Values from experiment

Ag2Te (P21/c, powder): Monoclinic angle beta of the P21/c cell under 2.2 GPa of hydrostatic compression; it falls with pressure | lab-measured | value 123.13 degrees